The band gap in Mg₂SiO₄ amounts to 8.7 eV.

The band gap in BaMgF₄ amounts to 9.5 eV.

The band gap in Mg3Sb1.1Bi0.9 amounts to 0.24 eV.

It takes 2.38 eV to lift an electron across the band gap of MgDy₂S₄.